Some typical values of the forbidden gap are 4.52 eV for Sc(IO3)3 and 0 eV for ScPdSi.